| Compound | Forbidden gap (eV) |
|---|---|
| CuTh2 | 0 |
| Sr2ScO3CuS | 3.17 |
| dicalcium cuprate | 1.7 |
| Au3Cu | 0 |
| DyMn2O5 | 1.78 |
| dysprosium(III) oxide | 5.0 |
| dysprosium (Dy) | 0 |
| TlDyP2Se6 | 2.03 |
| dysprosium niobate (DyNbO4) | 4.93 |
| CdDy2S4 | 2.5 |